| Material | $E_g$ (eV) |
|---|---|
| CaTe | 4.1 |
| SiBiTe3 | 0.25 |
| MnZnTe2 | 2.0 |
| Sr2Ni0.2Zn0.8TeO6 | 4.05 |